For Ba1.812H2.618Br, E_g = 3.1 eV. C4H4N6O5's band gap is around 2.45 eV.